{"formula": "SnTe (Fm-3m, powder): Temperature (±10 °C) of the ferroelectric-type structural transition, rhombohedral below and cubic rock salt above, in SnTe with 75% of the Sn replaced by Ge", "source": "measured", "value [degrees C]": 230}
{"formula": "BaTiO3 (R3m): Ferroelectric ordering temperature, cubic paraelectric to rhombohedral on cooling, of BaTiO3 with 11% of Ti replaced by Sn; it falls as more Sn is added", "source": "measured", "value [degrees C]": 42}
{"formula": "BaTiO3 (R3m): Ferroelectric ordering (Curie) temperature with 9% of Ti replaced by Sn, where the transitions between the rhombohedral and cubic phases merge into one dielectric anomaly; down from a Curie point of 130 C in undoped BaTiO3", "source": "measured", "value [degrees C]": 57}
{"formula": "SnTe (Fm-3m, powder): Temperature (±10 °C) of the ferroelectric-type structural transition, rhombohedral below and cubic rock salt above, in SnTe with 50% of the Sn replaced by Ge", "source": "measured", "value [degrees C]": 130}